Some typical values of the bandgap are 5.0 eV for Sr(SbO3)2 and 0.93 eV for SrGa2Te4.